RbPb2Nb3O10
Band gap: 2.6 eV

Pb5Sb8S17
Band gap: 1.5 eV

RbPb2Br4I
Band gap: 2.94 eV

CsPb2Br5
Band gap: 3.4 eV

PbSeO3
Band gap: 3.17 eV

KPb2C2O6F
Band gap: 3.9 eV